| Crystal | Band gap (eV) |
|---|---|
| TaTe2 | 0 |
| RhTa | 0 |